Gap
- CoGeY: 0 eV
- ZnGeN2: 3.3 eV
- RuGe: 0.15 eV
- Y6Ge2.5S14: 1.71 eV
- Cu1.95Zn1.00Ge0.37Si0.64Se4: 1.78 eV
- Cu2ZnGeS4 (orthorhombic): 2.1 eV
- Rb4GeP4S12: 3.0 eV
- SrPdGe3: 0 eV
- Li2CdGeS4: 3.15 eV
- GeSbBiTe4: 0.2 eV